{"formula": "PbSe (Fm-3m): Largest shift of the X-ray diffraction peaks of bulk PbSe with 2% Ag, relative to undoped PbSe; positive is towards higher angle, as the lattice contracts when Ag replaces Pb", "source": "measured", "value [degrees]": 0.2}
{"formula": "NiO (Fm-3m): Increase of the pseudocubic cell angle above 90° caused by type-II antiferromagnetic order (contraction along a cube body diagonal), extrapolated to 0 K; it is zero at the Néel temperature", "source": "measured", "value [degrees]": 0.075}